Some typical values of the band gap are 3.3 eV for BaBi4Ti4O15 and 0.86 eV for BaMn2As2.